Experiment gives Al21Pt8 (I41/a, powder) a unit cell of a = 12.961 Å, c = 10.676 Å. Experiments find that V5Ge3 (I4/mcm, polycrystal) has a unit cell of a = 9.566 Å, c = 4.841 Å.